Take the band gap of Li2TiTeO6 to be 3.67 eV. The band gap in Ti0.9375V0.0625O2 amounts to 2.91 eV. The band gap of Sr2YNbO6 (3.9 eV) is narrower than that of Cd3Se3O10 (4.39 eV). The accepted value for the band gap of YPO4 is approximately 8.1 eV. CsOs2O6 is a metallic conductor, and has no band gap. The conduction band of InSbMoO6 lies approximately 2.9 eV above its valence band. The band gap in Y3Sc2Al3O12 amounts to 6.0 eV. Ag2WO4 is a wide-gap material. Its band gap is 3.21 eV. The valence and conduction bands of PrFeO3 are separated by approximately 1.99 eV.